| Compound | Eg (eV) |
|---|---|
| RbBr | 7.4 |
| Rb₇Sb₃Cl₁₆ | 3.27 |
| NbRe | 0 |
| ReSi₂ | 0.13 |